Eu(CdSb)₂ is characterized by a band gap of about 0.52 eV.

What is the band gap of Eu₂SiO₄? It is about 2.5 eV.

EuErCuS₃ has a band gap of 1.93 eV.

EuCuBi is metallic, so its band gap is 0 eV.

ErNi₂B₂C is a metallic conductor, and has no band gap.

SrEr₂S₄ has a 3.54 eV band gap.